Table 7. Band-gap energy of some solids
Material	E_g (eV)
SrTmCuS₃	2.57
CsEuAsS₃	2.0
thallium vanadium sulfide (Tl₃VS₄)	1.8
BaHf0.64Zr0.36S3	1.96
Ni0.3333TiS2	0
ZnSc2S2.8Se1.2	1.83